Sr2Si5N8 exhibits a band gap of 4.68 eV. Tl4Sn5S12's band gap is 1.51 eV.